AgAl0.2Ga0.8O2 possesses a bandgap of 2.31 eV.

For AlLa, the bandgap is zero.

Magnesium thioaluminate ($E_g$ = 4.14 eV) is a wide-gap material.

Sr3AlSb3 is known to have a bandgap of 0.7 eV.

Strontium aluminate has a bandgap of 6.5 eV.

AlNb2 is a metal ($E_g$ = 0 eV).

Hafnium trialuminide is a metallic conductor, and has no bandgap.

CeIrAl4Si2 is metallic, so its bandgap is 0 eV.

$E_g$(aluminium telluride (Al2Te3)) = 2.5 eV.

Au2Al is a metal ($E_g$ = 0 eV).